Pb3Sb8S15 exhibits a band gap of 1.6 eV.

Take the band gap of NaSbS2 to be 1.73 eV.

The valence and conduction bands of Sb2Os are separated by about 0.2 eV.

CeAuSb2 is metallic, so its band gap is 0 eV.

Another example is Y2InSbO7, with a band gap of around 2.62 eV.

SbF3 is characterized by a band gap of approximately 4.3 eV.

Ba2InSbSe5 is characterized by a band gap of 1.92 eV.

For TaSb2, the band gap is zero.

The band gap is 0.3 eV in RuSb2, against 0.26 eV in Ca(ZnSb)2.